Band gap
- tetraindium triselenide: 0.65 eV
- indium(II) sulfide (InS): 1.9 eV
- Nb3In: 0 eV
- In0.93Ga0.07As: 0.48 eV
- In0.99Ga0.01As: 0.41 eV
- La4InSbS9: 2.07 eV
- In0.75Tl0.25: 0 eV
- Ba4In8Sb16: 0.1 eV
- InSb2Se4Br: 1.35 eV
- BaCu3InS4: 2.02 eV